The band-gap energy is 1.4 eV for palladium phosphide sulfide, 0.5 eV for LaBiSSeO, 2.1 eV for ZnSc2S4, 2.22 eV for ThSO, 2.78 eV for K2Au2SnS4 and 1.54 eV for iron silicon sulfide (Fe2SiS4).